- Bi2Se3 (R-3m, at 270 K, by x-ray diffraction, on a powder): linear thermal expansion coefficient (experimental) 13.67 10⁻⁶/K